Experimental results

compound, source, value [muB per formula unit]
"Cr2CdS4 (Fd-3m, 2 K): Saturated magnetic moment of ferromagnetic CdCr2S4 (Cr spins parallel) at 2 K, per formula unit containing two Cr atoms", lab-measured, 6
"Cr2CoO4 (Fd-3m, film, 40 nm): Low-temperature net magnetization of a CoCr2O4 film under 3.1% compressive biaxial strain in the (001) plane (strain -3.1%, tensile positive), with the easy axis out of plane; larger than the 0.08 muB per formula unit of unstrained single crystals", lab-measured, 0.34